| Material | Band-gap energy (eV) |
|---|---|
| C8H22N2O20 | 4.01 |
| BaIrO3 | 0.15 |
| ZrO2 | 5.8 |
| SrGa2O4 | 4.7 |
| CuFeO2 | 1.5 |
| Sr2Sb2O7 | 4.0 |
| Ba2PbO4 | 1.7 |
| Sr3Fe2Cl2O5 | 2.2 |
| LuPO4 | 8.27 |
| Ho2O3 | 5.3 |